Cerium metal is a metal ($E_g$ = 0 eV). Cerium(III) vanadate has a 1.8 eV energy gap. Ce₃Al₁₁ is a metal ($E_g$ = 0 eV). The energy gap in Ce₄Se₃O₄ amounts to 1.69 eV.